Experimental results

Task: give the experimental result for CaFe(SiO3)2 (C2/c, 293 K).
Answer: elastic constant C33 249 GPa